For BaSn(PO4)2, Eg = 3.65 eV.

Ce3Sn is a metal (Eg = 0 eV).

SbSn is a metal (Eg = 0 eV).

The accepted value for the bandgap of K2Ag2SnS4 is about 2.66 eV.

What is the bandgap of UPd2Sn? It has none, as it is a metal.

The valence and conduction bands of Sn3PO5F are separated by about 3.62 eV.

The accepted value for the bandgap of tin monosulfide is 1.08 eV.

KGaSnS4 is a semiconductor. Its bandgap is around 2.1 eV.

It takes around 3.9 eV to lift an electron across the bandgap of cesium tin(IV) chloride (Cs2SnCl6).

The valence and conduction bands of K2Ag2Sn2S6 are separated by around 2.43 eV.